KB3P2S10
Band gap: 3.49 eV

AgAlP2Se6
Band gap: 2.42 eV

scandium phosphide
Band gap: 1.1 eV

Eu3InP3
Band gap: 0.5 eV

palladium diphosphide
Band gap: 0.65 eV

MnP4 (C2/c)
Band gap: 0.28 eV

aluminium phosphide (AlP)
Band gap: 2.45 eV

KAg2PS4
Band gap: 2.92 eV

Ge30P16Te8
Band gap: 0.62 eV

Rb6(PS5)(P2S10)
Band gap: 2.3 eV